For NpOs2, the forbidden gap is zero.

The forbidden gap of NpPt3 is 0 eV, as it is metallic.

NpAl2 is a metallic conductor, and has no forbidden gap.

The forbidden gap of NpSn3 is 0 eV, as it is metallic.

TiNi2Sn is metallic, so its forbidden gap is 0 eV.

InNi3 has a forbidden gap of 0 eV. It is a metal.

HoNi0.92Sb has a forbidden gap of 0.15 eV.

What is the forbidden gap of Ni2P? It has none, as it is a metal.

The forbidden gap of NbNi2Ga is 0 eV, as it is metallic.

The forbidden gap in Sr2NiTeO6 amounts to around 3.71 eV.